In0.821Ga0.179As (Eg = 0.54 eV) is a semiconductor. Cu0.675Ga0.62Ge0.365S2 has a 2.24 eV bandgap.